Reported measurements

Er2Ge2O7 (P41212) | measured | unit cell a = 6.78 Å, c = 12.34 Å
Rb2CuCl4 (Cmce, powder, 295 K) | measured | unit cell a = 15.54 Å
C16H18O8Zn (C2, 296 K) | measured | unit cell 9.5 Å³ per atom
MnWN2 (P63mc, powder) | measured | unit cell c = 10.96 Å
BaGe2S5 (Fd-3m) | measured | unit cell a = 14.9 Å, 25.8 Å³ per atom
VB (Cmcm) | measured | unit cell a = 3.06 Å, b = 8.05 Å, c = 2.97 Å
RbMnF4 (P21/c, powder, 288 K) | measured | unit cell a = 6.05 Å
CaV2P2O10 (Fdd2, powder, face-centered orthorhombic) | measured | unit cell a = 11.77 Å, b = 15.78 Å, c = 7.16 Å